The valence and conduction bands of SrTb2S4 are separated by 2.88 eV.

For gallium(III) sulfide, E_g = 2.84 eV.

How wide is the band gap in Ag2ZnGeS4? It's about 2.5 eV.

How wide is the band gap in Ba2In2Si3O10S? It's around 4.64 eV.

With a band gap of 2.13 eV, Ba5In4Te4S7 is a semiconductor.

URuSn is a metallic conductor, and has no band gap.

The band gap of CeRu3B2 is 0 eV, as it is metallic.

Ruthenium disulphide is a semiconductor. Its band gap is 1.3 eV.

What is the band gap of LaRu3Si2? It has none, as it is a metal.

Ruthenium diarsenide possesses a band gap of 0.8 eV.